Table 3. Energy gap of some solids
Material	Eg (eV)
ZnSb₂O₆	3.38
CaV₂O₄	0.07
KY(WO₄)₂	4.3
Bi2Mo0.94W0.06O6	2.56